{"formula": "Mn2AlB2 (Cmmm, 5 K): Saturation moment at 5 K per transition-metal atom, with all of the Mn replaced by Fe (Fe2AlB2)", "source": "measured", "value [muB per transition-metal atom]": 1.22}